Experimental results

Experiment gives CeCoIn5 (P4/mmm, at 295 K, by high-pressure x-ray diffraction, on a powder) a pressure derivative of the bulk modulus of 3.9.